Table 2. Forbidden gap of some solids
Material	Eg (eV)
SrLaCuS3	1.86
Cu2GeSe3	0.78
UCu2Ge2	0
Cu2HgGeS4	1.6
Cu3Pt	0
LaCuGa3	0
UCu5	0
Cu2GeS3	1.59
Au3Cu	0
CuBi(PSe3)2	1.2